Experiments find that Zr (P63/mmc) has an elastic constant C44 of 33 GPa. Experiment gives Fe2.925Ca0.081Mg0.069Al1.9Si3O12 (Ia-3d, 298 K) an elastic constant C44 of 93.3 GPa. Experiments find that V3Ge (Pm-3n, at room temperature, by ultrasonic pulses, on a single crystal) has an elastic constant C44 of 69.8 GPa. Experiments find that TlInSe2 (I4/mcm) has an elastic constant C44 of 11.88 GPa. Experiment gives HoNi2B2C (I4/mmm, 77 K) an elastic constant C44 of 60.2 GPa. Experiments find that Fe (Im-3m, 300 K) has an elastic constant C44 of 117.8 GPa. Experiments find that RbBr (Fm-3m, at 4.2 K, on a single crystal) has an elastic constant C44 of 4.08 GPa. Experiments find that CaF2 (Fm-3m, 300 K) has an elastic constant C44 of 32.51 GPa.